La2NiO4 (Cmce, roughly, by neutron diffraction, for Ni) by measurement -> ordered moment 1.7 μB
Mn3IrGe (P213, powder, for Mn) by measurement -> ordered moment 3.39 μB
HoZn2 (Imma, the amplitude of a sinusoidal modulation, at 4.2 K, by neutron diffraction, on a powder, for Ho) by measurement -> ordered moment 9.4 μB
URhGe (Pnma, orthorhombic TiNiSi-type, for U) by measurement -> ordered moment 0.35 μB